Band-gap energy
- Al₅C₃N: 2.2 eV
- Ti₂AlC: 0 eV